Experiments find that Ba2TiSi2O8 (P4bm) has a unit cell of a = 8.52 Å, c = 5.21 Å, 14.55 Å³ per atom. Experiments find that H7C6BrNCl (Pca21, 200 K) has a unit cell of a = 15.606 Å, b = 5.403 Å, c = 8.787 Å, 11.58 Å³ per atom. Experiments find that Eu0.937Ba0.063O (Fm-3m) has a unit cell of a = 5.164 Å. Experiments find that TbAsO4 (Fddd) has a unit cell of a = 6.321 Å, b = 9.957 Å, c = 10.081 Å, 13.22 Å³ per atom. Experiment gives CrB2 (P6/mmm, powder) a unit cell of a = 2.973 Å, c = 3.072 Å. Experiment gives Y3Ni (Pnma, powder, cementite Fe3C-type orthorhombic, Pnma setting) a unit cell of a = 6.908 Å, b = 9.642 Å, c = 6.355 Å. Experiments find that Sr3Te4O11 (P1) has a unit cell of 16.54 Å³ per atom. Experiment gives PrCuSi (P63/mmc, powder, 300 K) a unit cell of a = 4.221 Å, c = 7.905 Å. Experiment gives Ba2FeReO6 (Fm-3m, 300 K) a unit cell of a = 8.057 Å. Experiment gives La0.7Sr0.3TiO3 (Pnma) a unit cell of a = 5.555 Å. Experiments find that CuRh2S4 (Fd-3m) has a unit cell of a = 9.791 Å, 16.76 Å³ per atom. Experiments find that B10H11C2 (P21/c, 293 K) has a unit cell of 9.33 Å³ per atom. Experiments find that Sr5As3ClO12 (P63/m, 298 K) has a unit cell of a = 10.197 Å, c = 7.281 Å, 15.61 Å³ per atom. Experiments find that Pd1.1Ni1.9P (Cmcm) has a unit cell of a = 3.471 Å, b = 8.444 Å, c = 6.608 Å. Experiment gives Ca0.75Sr0.25WO4 (I41/a, nanostructure) a unit cell of a = 5.295 Å, c = 11.526 Å. Experiment gives YVO4 (I41/amd) a unit cell of a = 7.1 Å, c = 6.27 Å.